Q: What static permittivity has been measured for Ca0.98Mn0.005Nd0.01Mo0.985W0.015O4 (I41/a, doped, scheelite-type tetragonal, along c, 80 K)?
A: 9.1.

Q: What static permittivity has been measured for SnO2 (P42/mnm, in the basal plane)?
A: 14.

Task: give the experimental result for SrSe (Fm-3m).
Answer: static permittivity 8.5

Q: What static permittivity has been measured for La2TiZnO6 (P21/c, polycrystal)?
A: 33.97.

Q: What static permittivity has been measured for CeNb0.7V0.3O4 (I41/a)?
A: 16.81.

Task: give the experimental result for PbSe (Fm-3m).
Answer: static permittivity 210

Task: give the experimental result for TiO2 (P42/mnm, along c, 1.6 K).
Answer: static permittivity 257

Q: What static permittivity has been measured for Mg0.99Co0.01MoO4 (C2/m, 94% dense)?
A: 6.94.